Band gap
- CuAlGeSe4: 2.25 eV
- AlGe2: 0 eV
- Zn2GeO4: 4.68 eV
- Pb0.97Ge0.03Se: 0.25 eV